| formula | unit cell, lab-measured |
|---|---|
| Fe2SiO4 (Fd-3m, 296 K) | a = 8.236 Å, 9.98 Å³ per atom |
| As2Pd (Pa-3) | a = 5.979 Å, 17.81 Å³ per atom |
| Ni0.97Fe0.03O (Fm-3m, film) | a = 4.17 Å |
| In3Pd5 (Pbam) | a = 5.6 Å, b = 11.02 Å, c = 4.239 Å, 16.35 Å³ per atom |
| MnSn2 (I4/mcm) | a = 6.659 Å, c = 5.447 Å, 20.13 Å³ per atom |
| Na5AuSe12 (P21) | a = 7.145 Å, b = 16.79 Å, c = 8.291 Å |
| Ti0.93Mg0.07O2 (I41/amd, nanostructure) | a = 3.79 Å, c = 9.49 Å |
| Li1.92Al1.08 (Cmcm) | a = 4.658 Å, b = 9.767 Å, c = 4.49 Å |
| Yb2Mn2O7 (Fd-3m, powder) | a = 9.825 Å |
| C5H8O4N4 (Cc, 293 K) | 9.56 Å³ per atom |
| La0.5Ce0.5Sn3 (Pm-3m) | a = 4.746 Å |
| C4H7ClN (P-1, 100 K) | 9.51 Å³ per atom |
| VSnRh2 (I4/mmm) | a = 4.062 Å, c = 7.291 Å, 15.04 Å³ per atom |
| C5H3F2NO (P-1, 294 K) | 10.81 Å³ per atom |
| LaTlPd (P-62m) | a = 7.873 Å, c = 4.027 Å |
| CuC3N7H4 (P-1, 173 K) | 11.46 Å³ per atom |
| NbAs2 (C2/m, powder, monoclinic C12/m1) | a = 9.356 Å, c = 7.797 Å |
| KHg2SCl3O3 (Cmc21) | a = 5.931 Å, b = 21.746 Å, c = 6.79 Å |
| Gd2S3 (Pnma, 293 K) | a = 7.342 Å, b = 3.932 Å, c = 15.284 Å, 22.06 Å³ per atom |
| AgCrSe2 (R3m, powder, ordered low-temperature rhombohedral phase, 341 K) | a = 3.663 Å, c = 21.154 Å |
| LaSi (Cmcm) | a = 4.562 Å, b = 13.48 Å, c = 6.626 Å |
| GdCuSeO (P4/nmm, powder) | a = 3.919 Å, c = 8.723 Å |
| Ho2CrSbO7 (Fd-3m, 295 K) | a = 10.175 Å |
| Ba2YGaTe5 (Cmc21, 153 K) | a = 4.441 Å, b = 20.035 Å, c = 14.053 Å, 34.73 Å³ per atom |
| CdBiS2Cl (Pnma, 293.15 K) | b = 3.97 Å |
| BaMnO3 (P63/mmc, powder, 295 K) | a = 5.7 Å, c = 4.816 Å |
| Cs3Ta5O14 (Pbam, 295 K) | a = 7.428 Å, b = 26.219 Å, c = 7.391 Å, 16.36 Å³ per atom |
| PrPdSb2 (P4/nmm) | a = 4.476 Å, c = 9.818 Å |
| GaCuO2 (R-3m) | a = 3.028 Å, c = 17.112 Å, 11.32 Å³ per atom |
| YbNi2P2 (I4/mmm) | a = 3.833 Å, c = 9.325 Å |
| H13C6NClOF (P21/c, 125 K) | 8.92 Å³ per atom |
| HoP (Fm-3m) | a = 5.62 Å, 22.19 Å³ per atom |